Values from experiment

## AlSb (F-43m): Estimated fraction of Ge atoms that substitute on the Sb site in Ge-implanted AlSb after a 5 s anneal at 750 °C, from EXAFS: about 0.2, the other 0.8 being on the Al site (implanted, not equilibrium doping)
Measured results
value: 0.2 fraction of Ge atoms